How wide is the band gap in In0.7Ga0.3As? It's around 0.58 eV.

The band gap in AuIn₅Te₈ amounts to 0.77 eV.

In0.4Ga1.6HgSe4 exhibits a band gap of approximately 1.99 eV.

With a band gap of around 1.51 eV, CdIn₂Se₄ (α) is a semiconductor.

TmIn₃ is metallic, so its band gap is 0 eV.

EuRhIn is a metal, with no band gap.

Antimony sulfoiodide (Eg = 1.84 eV) is a semiconductor.

Pb2.8SBr1.8I1.9 is a semiconductor whose band gap is 2.29 eV.

Another example is Ba1.8H2.6I, with a band gap of 3.1 eV.

The conduction band of cesium triiodogermanate (CsGeI₃) lies around 1.6 eV above its valence band.